The energy gap in PbBiO₂Cl amounts to 2.55 eV.

CuYO₂'s energy gap is 3.5 eV.

LiH₃(SeO₃)₂ is a wide-gap material. Its energy gap is 4.9 eV.

BaTaO₂N is known to have an energy gap of 1.8 eV.